Measured properties

compound, source, value [emu/g]
"NiO (Fm-3m, nanostructure, 300 K): Increase in magnetization of NiO nanoparticles on replacing 0.5% of the Ni by Fe, at 300 K and 30 kOe, after subtracting the linear antiferromagnetic NiO response (positive is a gain; not a low-temperature saturation moment)", measured, 0.11